The band gap of gold diantimonide is 0 eV, as it is metallic.

For EuAuIn, the band gap is zero.

What is the band gap of AuIn? It has none, as it is a metal.

It takes 2.37 eV to lift an electron across the band gap of rubidium tetrachloroaurate(III).